With an energy gap of 4.63 eV, Cs2SnCl5.77Br0.23 is a wide-gap material.

CoSn is a metal, with no energy gap.

Pd₂Sn has an energy gap of 0 eV. It is a metal.

What is the energy gap of PtSn? It has none, as it is a metal.

The accepted value for the energy gap of SrCdSnSe₄ is approximately 1.54 eV.

Mn₃Sn has an energy gap of 0 eV. It is a metal.

USn₃ is metallic, so its energy gap is 0 eV.

For SnSe0.7Te0.3, Eg = 0.64 eV.

The energy gap in Na₃Sn₂ClF₆ amounts to 3.88 eV.

KGaSnS₄ has an energy gap of 2.1 eV.